KTiAsO5
Energy gap: 3.29 eV

gadolinium orthochromite
Energy gap: 3.21 eV

STO
Energy gap: 3.2 eV

YTiO3
Energy gap: 1.0 eV